The accepted value for the band gap of YP is around 1.0 eV.

YH3 is a semiconductor whose band gap is 2.45 eV.

What is the band gap of YNi2B2C? It has none, as it is a metal.

Pb3Y has no band gap: it is a metal.